SrSe is characterized by a band gap of about 3.81 eV. Another example is Mg(ScSe2)2, with a band gap of 2.3 eV.